| Compound | Band gap (eV) |
|---|---|
| Cs₂NaBiCl₆ | 3.42 |
| Na | 0 |
| Na₂SrSiS₄ | 3.87 |
| NaGe₃P₃ | 2.06 |
| NaAl₁₁O₁₇ | 6.0 |
| NaFe(WO₄)₂ | 2.3 |
| Na₂MoO₄ | 4.57 |
| NaYbS₂ | 2.7 |
| Na₃In₂P₃ | 1.27 |
| Na₃C₃N₃O₃ | 5.06 |